## Li2Yb5B3O13 (P21/m)
Measured results
unit cell: 11.6 Å³ per atom